Band gap
- Cu2HgSnSe4: 0.17 eV
- Hg3Te2Br2: 2.7 eV
- HgGa2S4: 2.84 eV
- KHgSb: 0.2 eV
- Hg4K: 0 eV
- AgHgAsS3: 1.9 eV